LaAlO3 possesses a forbidden gap of 5.6 eV.

BiZn2VO6's forbidden gap is approximately 2.4 eV.

MnO2 (β) has a forbidden gap of around 0.26 eV.

The forbidden gap in CaV2O4 amounts to about 0.07 eV.

The forbidden gap in BaZr0.96Fe0.04O3 amounts to around 3.4 eV.

How wide is the forbidden gap in Al0.2Ga1.8O3? It's about 4.79 eV.

How wide is the forbidden gap in La2CoIrO6? It's approximately 0.26 eV.

The conduction band of Bi4Cl3IO4 lies 2.24 eV above its valence band.

The valence and conduction bands of Ag2Nb4O11 are separated by 3.1 eV.

LaTaO2N is characterized by a forbidden gap of 1.9 eV.